How wide is the band gap in CuCo2O4? It's approximately 1.38 eV. How wide is the band gap in Cu2GeS2.4Se0.6? It's 1.57 eV. Cu6Sn5 has a band gap of 0 eV. It is a metal. What is the band gap of Cu2ZnSiS4? It is 3.04 eV.